Measured properties

formula & method & effective paramagnetic moment [μB] \\
\hline
HoRuSi (Pnma, from a Curie–Weiss fit to susceptibility, on a polycrystal) & experiment & 10.8 \\
NpPd3 (Pm-3m, from the magnetisation, on a quenched sample) & experiment & 2.74 \\
SrDy2O4 (Pnma, by magnetic susceptibility, on a powder) & experiment & 10.5 \\
PuSb (Fm-3m, from the magnetic susceptibility) & experiment & 1 \\